For Ba₂ScSbO₆, Eg = 4.2 eV. LiBa₂GaS₄ possesses a band gap of 3.54 eV. Take the band gap of BaZn(TeO₃)Cl₂ to be 4.48 eV. Cu₂BaGeSe₄ is characterized by a band gap of 1.88 eV. Ba1.812H2.618Br (Eg = 3.1 eV) is a wide-gap material. BaLa₄Ti₄O₁₅ possesses a band gap of approximately 3.85 eV.